LaRuSn3 is a metallic conductor, and has no energy gap. RuS1.96 exhibits an energy gap of 1.38 eV. The conduction band of RuS1.90 lies approximately 1.25 eV above its valence band. RuGa2 (Eg = 0.42 eV) is a narrow-gap material. URu4B4 is a metallic conductor, and has no energy gap. The energy gap of CeRu4P12 is 0.08 eV.